Cu2GeS3
Band gap: 1.59 eV

GeAs
Band gap: 0.8 eV

Cu2.03Zn1.04Ge0.66Si0.31Se4
Band gap: 1.47 eV

GePdYb
Band gap: 0 eV

Sr1.3Pb0.7GeSe4
Band gap: 1.65 eV

Ba2Cr4GeSe10
Band gap: 0.64 eV